Values from experiment

CuCrO2 (R-3m, film, rhombohedral delafossite, UV-Vis transmission) by measurement -> smallest direct gap 3.1 eV
CrSiTe3 (R-3, film, transient reflectance spectroscopy, 300 K) by measurement -> smallest direct gap 1.18 eV
AlAs (F-43m, zinc blende, photoresponse of surface barrier contact) by measurement -> smallest direct gap 2.9 eV
SnS (Pnma, film, orthorhombic Pbnm, UV-vis-NIR absorption) by measurement -> smallest direct gap 1.41 eV
MoWS4 (P63/mmc, reflectance, 80 K) by measurement -> smallest direct gap 1.92 eV
CuCrO2 (R-3m, powder, diffuse reflectance, 295 K) by measurement -> smallest direct gap 3.24 eV
SrTiO3 (Pm-3m, perovskite, ellipsometry) by measurement -> smallest direct gap 3.75 eV
Sn0.95In0.05S (Pnma, film, optical absorption) by measurement -> smallest direct gap 1.19 eV